By experiment, one obtains for Mn3Si (Fm-3m) a unit cell of a = 5.715 Å, 11.67 Å³ per atom.
Measurements on Bi0.88Sm0.12Fe0.98Mn0.02O3 (R3c, rhombohedral perovskite, hexagonal setting, 300 K) yield a unit cell of a = 5.566 Å, c = 13.788 Å.
Measurements on USiPbO6 (P21/c) yield a unit cell of 16.53 Å³ per atom.
By experiment, one obtains for ScPtAl (Pnma, powder) a unit cell of a = 6.432 Å.
Measurements on CH4O2N4 (P-1, 298 K) yield a unit cell of 9.71 Å³ per atom.
Measurements on EuBi2ClO4 (P4/mmm) yield a unit cell of a = 3.881 Å, c = 8.933 Å, 16.82 Å³ per atom.
Measurements on SrSi2 (P4332, powder) yield a unit cell of a = 6.535 Å.
Measurements on CsLiZnS2 (I4/mmm) yield a unit cell of a = 4.092 Å, c = 13.974 Å.
By experiment, one obtains for H3CN2O (C2/c, 295 K) a unit cell of 7.60 Å³ per atom.
By experiment, one obtains for Li8Pr7Ge10 (Cmmm, 200 K) a unit cell of a = 6.888 Å, b = 33.486 Å, c = 4.438 Å, 20.47 Å³ per atom.
Measurements on Ba2MgReO6 (Fm-3m, powder, 50 K) yield a unit cell of a = 8.07 Å.
Measurements on Ba2TiOF6 (Cc) yield a unit cell of a = 11.446 Å, b = 9.304 Å, c = 7.252 Å.
By experiment, one obtains for P4Se5 (Pna21) a unit cell of a = 12.79 Å, b = 6.66 Å, c = 11.19 Å, 26.48 Å³ per atom.
Measurements on NbB (Cmcm) yield a unit cell of a = 3.297 Å, b = 8.722 Å, c = 3.165 Å.
Measurements on Ho2MnCoO6 (P21/c, powder, 295 K) yield a unit cell of a = 5.202 Å, b = 5.537 Å.
By experiment, one obtains for C14H12N2O4 (P-1, 150 K) a unit cell of a = 3.804 Å, b = 8.874 Å, c = 9.876 Å.
Measurements on Ti2O3 (R-3c) yield a unit cell of a = 5.126 Å, c = 13.878 Å, 10.53 Å³ per atom.
By experiment, one obtains for PuSe (Fm-3m, 300 K) a unit cell of a = 5.775 Å.
By experiment, one obtains for C10H22MnN4O16P4 (P-1, 153 K) a unit cell of a = 7.441 Å, b = 8.566 Å, c = 9.68 Å.
By experiment, one obtains for H3C4S4NO4 (P21/c, 180 K) a unit cell of 13.06 Å³ per atom.
By experiment, one obtains for SrSbF5 (Pbcm) a unit cell of a = 4.378 Å, b = 8.853 Å, c = 11.233 Å, 15.55 Å³ per atom.
Measurements on As5Pb3S10 (P21/c) yield a unit cell of 23.08 Å³ per atom.
Measurements on CuH4C4(NBr)2 (C2/m) yield a unit cell of a = 12.392 Å, b = 6.859 Å, c = 3.907 Å.
Measurements on Co8TeAs2O16 (Cmce) yield a unit cell of a = 6.02 Å, b = 23.763 Å, c = 8.481 Å, 11.23 Å³ per atom.
By experiment, one obtains for Sr0.98Co0.02TiO3 (Pm-3m, doped, cubic perovskite, 300 K) a unit cell of a = 3.899 Å.
By experiment, one obtains for DySb2O4Cl (P4212) a unit cell of a = 7.762 Å.
By experiment, one obtains for ZrSnPd (F-43m) a unit cell of a = 6.321 Å, 21.05 Å³ per atom.
By experiment, one obtains for Rb2PH5O6 (P21/c, 100 K) a unit cell of 12.24 Å³ per atom.
Measurements on Ho12InPt7 (I4/mcm) yield a unit cell of a = 11.369 Å, c = 14.462 Å, 23.37 Å³ per atom.
Measurements on Co2HfAl (Fm-3m) yield a unit cell of a = 6.045 Å.
By experiment, one obtains for Pb0.94Sr0.06Zr0.52Ti0.48O3 (Cm, pseudotetragonal monoclinic perovskite, 300 K) a unit cell of a = 5.725 Å, b = 5.722 Å, c = 4.107 Å.
Measurements on TiNbAlC (P63/mmc) yield a unit cell of a = 3.079 Å, c = 13.807 Å.